Some typical values of the bandgap are 0.2 eV for RuSi0.5Ge0.5, 0.42 eV for RuGa₂, 0 eV for SrRu₄Sb₁₂ and 0 eV for Mo₃Ru.